Bandgap
- Ca₂GeGa₂S₆O: 3.15 eV
- ErMnO₃: 1.6 eV